Band gap
- PrOs4P12: 0 eV
- AsOsZr: 0 eV
- OsSi: 0.34 eV
- LaOs4Sb12: 0 eV
- NdOs4As12: 0 eV
- Mg3P2: 1.6 eV
- IrP2: 1.1 eV
- RbTiPO5: 3.35 eV
- GaP0.8As0.2: 2.2 eV
- La3Ni4P4O2: 0 eV